Values from experiment

InPS4 (I-4) by measurement -> elastic constant C16 0.3 GPa